Cs₃Bi₂Cl₉ is a wide-gap material. Its band gap is around 3.28 eV. It takes approximately 2.07 eV to lift an electron across the band gap of Cs₂NaFeCl₆. The band gap in Cs₂Tl₂Cl₆ amounts to 2.5 eV. The valence and conduction bands of Sr₂ZnO₂Cl₂ are separated by 3.66 eV.